The forbidden gap of Sr2ZnCu2(SeO)2 is about 2.16 eV.

With a forbidden gap of 2.24 eV, Sr2SnSe3F2 is a semiconductor.

What is the forbidden gap of SrPt2? It has none, as it is a metal.

SrCuSF possesses a forbidden gap of approximately 3.1 eV.

SrPt4Ge12 is a metallic conductor, and has no forbidden gap.

Sr3MgSi2O8 (Eg = 5.96 eV) is an insulator.

What is the forbidden gap of SrNbO2N? It is approximately 1.8 eV.

The accepted value for the forbidden gap of Ba0.6Sr0.4TiO3 is approximately 3.1 eV.

SrIr2 is a metal, with no forbidden gap.

Take the forbidden gap of Sr2PbO4 to be 1.75 eV.